PdSb is a metallic conductor, and has no gap. For BiPd2, the gap is zero. The gap of LuPd3 is 0 eV, as it is metallic. PdSn is metallic, so its gap is 0 eV. Pd2ZrAl is a metallic conductor, and has no gap. Pd0.5Co0.5 has no gap: it is a metal. Pd2Si is metallic, so its gap is 0 eV. What is the gap of La3Pd4Ge4? It has none, as it is a metal. ScPdGe is metallic, so its gap is 0 eV. What is the gap of Y3Pd? It has none, as it is a metal.